| Material | E_g (eV) |
|---|---|
| C₂₀H₆F₁₂N₂S₂ | 2.91 |
| manganese difluoride | 9.0 |
| SnB₂O₃F₂ | 5.1 |
| titanium oxyfluoride (TiOF₂) | 2.97 |